La3Sb4Au3
Band gap: 0.15 eV

In2Au
Band gap: 0 eV

Au5Ba
Band gap: 0 eV

Rb3AuP2Se8
Band gap: 2.22 eV

EuAuIn
Band gap: 0 eV

AuAl
Band gap: 0 eV